YAl2Si2 is a metal (E_g = 0 eV). CuGa0.3Al0.7O2 is a semiconductor. Its band gap is around 2.1 eV. Ce3Al11 is a metal, with no band gap. The valence and conduction bands of Al0.08In1.92Se3 are separated by approximately 1.8 eV. The valence and conduction bands of VAl(TeO4)2 are separated by about 2.9 eV. The band gap of BaCo2Al9 is 0 eV, as it is metallic.